CoB is a metallic conductor, and has no band gap. CoTe2 is a metal ($E_g$ = 0 eV). Consider CoTiO3, which has a band gap of 2.25 eV. CoPS ($E_g$ = 0.4 eV) is a narrow-gap material. LiCoPO4 has a band gap of about 4.6 eV. Lu2CoGa8 is a metal ($E_g$ = 0 eV). CoCl2's band gap is 3.35 eV. CeCoIn5 has a band gap of 0 eV. It is a metal. CoBi is a metal ($E_g$ = 0 eV). CoAs has a band gap of 0 eV. It is a metal.